What is the band gap of CuFe2Ge2? It has none, as it is a metal.

It takes 1.6 eV to lift an electron across the band gap of Cu3DyS3.

The accepted value for the band gap of cuprous telluride is 1.04 eV.

It takes around 1.26 eV to lift an electron across the band gap of Cu2GeS1.2Se1.8.

The band gap of Cu2Sn3S7 (0.93 eV) is narrower than that of MnCu2GeSe4 (1.48 eV).

Copper aluminum ditelluride ($E_g$ = 2.06 eV) is a semiconductor.

Cu3YTe3 exhibits a band gap of 0.72 eV.

KZrCuS3 is a semiconductor. Its band gap is 1.4 eV.

What is the band gap of CuGe2Hf? It has none, as it is a metal.